Band gap
- Ca2FeOsO6: 1.2 eV
- GaNb4S8: 0.13 eV
- Zn0.07Ga0.93N0.93O0.07: 2.89 eV
- Ga2Se1.2Te1.8: 1.3 eV
- Mn2Ga2S5: 1.58 eV
- GaSe0.32Te0.68: 1.77 eV